CaNi3 has no energy gap: it is a metal.

La6Ni6P17 is a metallic conductor, and has no energy gap.